SbI3(S8)3
Band gap: 2.52 eV

KHgSbSe3
Band gap: 1.85 eV

cobalt sulfoantimonide (CoSbS)
Band gap: 0.69 eV

Bi0.3Sb1.7Te3
Band gap: 0.2 eV

calcium pyroantimonate
Band gap: 4.02 eV

Cs3Bi1.6Sb0.4Br9
Band gap: 2.52 eV

AgSbO3 (ilmenite)
Band gap: 2.4 eV

SrOs4Sb12
Band gap: 0 eV

ScNiSb
Band gap: 0.38 eV

Sm2Mn3Sb4S12
Band gap: 1.5 eV